Cu2I2Se6
Band gap: 1.95 eV

Ba3Fe2O5Cu2S2
Band gap: 1.03 eV

Cu2HgGeS4
Band gap: 1.6 eV

Cu2ZnSn0.3Ge0.7S4
Band gap: 1.98 eV

Cu3YSe3
Band gap: 0.88 eV

copper diphosphide
Band gap: 1.55 eV

Cs5Cu3Cl6I2
Band gap: 3.74 eV

BaCu13
Band gap: 0 eV

K2Cu2ThS4
Band gap: 2.17 eV

CuIn3Se5
Band gap: 1.21 eV